The energy gap is 1.5 eV for Zn₃P₂, 4.3 eV for Te₂P₂O₉, 2.9 eV for KSbP₂S₆ and 1.4 eV for AgBi(PSe₃)₂.